BiB2O4(OH) (Eg = 4.28 eV) is a wide-gap material. Gd2TiZnO6 (Eg = 3.8 eV) is a wide-gap material. What is the band gap of LiVO3? It is around 3.1 eV. Take the band gap of ZnV2O6 to be around 2.09 eV. For NdCuTeO, Eg = 2.26 eV. CrFeO3 is characterized by a band gap of about 1.67 eV. BeO has a 10.6 eV band gap. Ag2O is a semiconductor with a band gap of approximately 1.2 eV. Eg(Pr3IrO7) = 0.5 eV. The accepted value for the band gap of Sn3PO5F is about 3.62 eV.